Q: What standard entropy has been measured for CoS2 (Pa-3, 298.15 K)?
A: 74.79 J/(mol K).

Q: What standard entropy has been measured for Lu2O3 (Ia-3, 298 K)?
A: 109.9 J/(mol K).

Task: give the experimental result for Ho2O3 (Ia-3, 298 K).
Answer: standard entropy 158.2 J/(mol K)

Q: What standard entropy has been measured for Ga (Cmce, 298.15 K)?
A: 40.8 J/(mol K).

Q: What standard entropy has been measured for CH2N4 (P1, 298.15 K)?
A: 96.39 J/(mol K).

Task: give the experimental result for Se (P3121, 298.15 K).
Answer: standard entropy 42.4 J/(mol K)

Task: give the experimental result for CuInSe2 (I-42d, 298.15 K).
Answer: standard entropy 158.2 J/(mol K)

Task: give the experimental result for Ag2O (Pn-3m, 298.15 K).
Answer: standard entropy 121.3 J/(mol K)

Task: give the experimental result for CaCO3 (Pnma, 298.15 K).
Answer: standard entropy 88 J/(mol K)

Task: give the experimental result for Fe2O3 (Fd-3m, powder, 298.15 K).
Answer: standard entropy 93 J/(mol K)

Task: give the experimental result for Pu2O3 (P-3m1, 298.15 K).
Answer: standard entropy 163 J/(mol K)

Q: What standard entropy has been measured for Cu0.665Zn0.335 (Fm-3m, 298.15 K)?
A: 35.63 J/(mol K).